ZnSc2S4
Band gap: 2.1 eV

ZnYb2S4
Band gap: 2.5 eV

ZnP2 (P41212)
Band gap: 2.21 eV

Zn0.9Mn0.1Ga2Se4
Band gap: 2.34 eV

ZnF2
Band gap: 7.0 eV

ZnTiO3
Band gap: 3.1 eV